Values from experiment

Experiments find that SeOF2 (Pca21) has a unit cell of a = 5.65 Å, b = 7.46 Å, c = 6.24 Å, 16.4 Å³ per atom.

Experiments find that CuHgC4S4N4 (C2/c, 293 K) has a unit cell of 18.8 Å³ per atom.

Experiments find that MoS1.4Se0.6 (P63/mmc) has a unit cell of a = 3.19 Å.

Experiment gives Na6ZnSe4 (P63mc, powder, 300 K) a unit cell of a = 9.31 Å.

Experiments find that Ce0.72La0.28B6 (Pm-3m) has a unit cell of a = 4.14 Å.

Experiment gives C4H2NO (P21/c, 173 K) a unit cell of 10.2 Å³ per atom.

Experiments find that FePt3 (Pm-3m) has a unit cell of a = 3.87 Å.

Experiment gives H7C6NO (P212121, 293 K) a unit cell of a = 6.11 Å, b = 6.25 Å, c = 14.55 Å, 9.3 Å³ per atom.

Experiment gives Nb0.834V0.166C (Fm-3m) a unit cell of a = 4.44 Å.

Experiments find that Pr3F2Se2TaO4 (Pnma, orthorhombic La3F2Se2NbO4 type, Pnma setting, 293 K) has a unit cell of a = 11.24 Å, b = 3.95 Å, c = 17.88 Å.

Experiments find that BaLiB9O15 (R3c) has a unit cell of a = 11.02 Å, c = 17.11 Å, 11.5 Å³ per atom.

Experiments find that CaFe5As3 (P21/m, 293 K) has a unit cell of 14.8 Å³ per atom.

Experiments find that C7H10OS4Si (P-1, 296 K) has a unit cell of 12.6 Å³ per atom.

Experiments find that TlHg (Pm-3m) has a unit cell of a = 3.71 Å, 25.6 Å³ per atom.

Experiment gives TbMg (Pm-3m) a unit cell of a = 3.8 Å, 27.3 Å³ per atom.

Experiment gives Na2Ga6Te10 (R32, powder, filled beta-Mn type, Na2Ga6Te10 type, hexagonal setting, 295 K) a unit cell of a = 14.62 Å, c = 17.79 Å.

Experiment gives BiClO (P4/nmm, nanostructure) a unit cell of a = 3.87 Å.

Experiment gives TiFe0.6Al0.4 (Pm-3m) a unit cell of a = 3.07 Å.

Experiment gives GdMg2Cu9 (P63/mmc, powder, hexagonal, ordered CeNi3-derived, 300 K) a unit cell of a = 5.02 Å, c = 16.21 Å.

Experiments find that Cs2Ti2S9 (R3, 153 K) has a unit cell of a = 13.52 Å, c = 19.78 Å, 26.8 Å³ per atom.

Experiment gives HgCl2 (Pnma) a unit cell of a = 12.78 Å, b = 5.99 Å, c = 4.33 Å.

Experiments find that NbSe2 (P-6m2, 4-layer polytype, powder) has a unit cell of a = 3.44 Å, c = 25.24 Å.

Experiments find that Mn2ScTaO6 (R3, powder) has a unit cell of a = 5.33 Å, c = 14.16 Å.

Experiments find that Ba3CdIr2O9 (C2/c, powder, monoclinically distorted 6H perovskite, 4 K) has a unit cell of a = 5.88 Å, b = 10.16 Å, c = 14.71 Å.

Experiment gives CoO (I4/mmm) a unit cell of a = 3.02 Å, c = 4.21 Å, 9.6 Å³ per atom.

Experiments find that N2H11Zn2C3P2O8 (P-1, 293 K) has a unit cell of 8.9 Å³ per atom.

Experiment gives U3Ag2Ge2O16 (Pnma, 296 K) a unit cell of a = 10.05 Å, b = 7.47 Å, c = 17.78 Å, 14.5 Å³ per atom.

Experiment gives Co3TeO6 (C2/c, ceramic, monoclinic) a unit cell of a = 14.81 Å, b = 8.84 Å, c = 10.35 Å.

Experiment gives TiAl2Cl8 (C2/c) a unit cell of 26.8 Å³ per atom.

Experiments find that Sb8Pb3S15 (C2/c) has a unit cell of 25.6 Å³ per atom.

Experiments find that KPH2O4 (I-4) has a unit cell of a = 9.06 Å, c = 10.28 Å, 13.2 Å³ per atom.

Experiments find that HoPdSn (Pnma, polycrystal) has a unit cell of c = 7.88 Å.